Another example is La2CoIrO6, with a band gap of approximately 0.26 eV.

Co3Sn2S2 has no band gap: it is a metal.

The band gap of CoAl is 0 eV, as it is metallic.

For CuCo2O4, the band gap is about 1.38 eV.